UAl3C3 (P63mc, hexagonal ScAl3C3 type) was studied experimentally, and its unit cell equals a = 3.389 Å, c = 17.394 Å. As measured, Cs2HgSe2 (Pbam, 100 K) is found to have a unit cell of a = 8.185 Å, b = 10.33 Å, c = 4.711 Å. As measured, MgAl6O10 (Fd-3m) is found to have a unit cell of a = 7.992 Å. As measured, C7H8N4 (P21212, 293 K) is found to have a unit cell of a = 8.036 Å, b = 10.545 Å, c = 4.361 Å, 9.73 Å³ per atom. As measured, TbMgNi3Co (F-43m, 295 K) is found to have a unit cell of a = 7.033 Å. As measured, LuSi2Pt2 (I4/mmm) is found to have a unit cell of a = 4.095 Å, c = 9.939 Å, 16.67 Å³ per atom. PbO (P4/nmm) was studied experimentally, and its unit cell equals a = 3.975 Å, c = 5.023 Å, 19.84 Å³ per atom. As measured, CsInSn2S6 (R-3m, layered SnS2-derived, trigonal, hexagonal setting, 293 K) is found to have a unit cell of c = 25.91 Å. KFe2As2 (I4/mmm, powder, ThCr2Si2-type tetragonal (122-type)) was studied experimentally, and its unit cell equals a = 3.841 Å, c = 13.837 Å. As measured, ZrVAl (P63/mmc) is found to have a unit cell of c = 8.655 Å. As measured, ZrSbPd (Pnma) is found to have a unit cell of a = 6.814 Å, b = 4.289 Å, c = 7.87 Å, 19.17 Å³ per atom. As measured, Be4TeO7 (F-43m) is found to have a unit cell of a = 7.577 Å, 9.06 Å³ per atom. As measured, C30H8F4O4 (P21/c, 298 K) is found to have a unit cell of a = 7.334 Å, b = 10.849 Å, c = 24.774 Å. Nd2Zr2O7 (Fd-3m, powder, pyrochlore, 290 K) was studied experimentally, and its unit cell equals a = 10.674 Å. As measured, YCo4B (P6/mmm) is found to have a unit cell of a = 5.02 Å, c = 6.893 Å, 12.54 Å³ per atom. Na2O2 (P-62m) was studied experimentally, and its unit cell equals a = 6.22 Å, c = 4.47 Å. C3H5N9 (P-1, 150 K) was studied experimentally, and its unit cell equals a = 4.94 Å, b = 5.906 Å, c = 12.109 Å. As measured, Mo3Ge (Pm-3n, polycrystal) is found to have a unit cell of a = 4.933 Å. As measured, InTe0.5As0.5 (Fm-3m) is found to have a unit cell of a = 5.91 Å. HfSiPt (Pnma) was studied experimentally, and its unit cell equals a = 6.549 Å, b = 3.883 Å, c = 7.506 Å, 15.91 Å³ per atom. ThAl2 (P6/mmm) was studied experimentally, and its unit cell equals a = 4.388 Å, c = 4.162 Å, 23.13 Å³ per atom. TbGa (Cmcm) was studied experimentally, and its unit cell equals a = 4.33 Å, b = 10.9 Å, c = 4.09 Å, 24.13 Å³ per atom. C10H12Cl2CuN4O2 (P-1, 123 K) was studied experimentally, and its unit cell equals a = 3.784 Å, b = 7.42 Å, c = 11.566 Å. As measured, KMoP2O7 (P21/c) is found to have a unit cell of 13.87 Å³ per atom.